RbSnAsS5 possesses an energy gap of approximately 2.07 eV. Consider RbCdCO3F, which has an energy gap of about 5.35 eV. Another example is RbTaN2, with an energy gap of 2.5 eV. How wide is the energy gap in RbBe2BO3F2? It's 8.18 eV. RbSb and RbSc(SeO3)2 have energy gaps of 0.88 and 4.9 eV, respectively.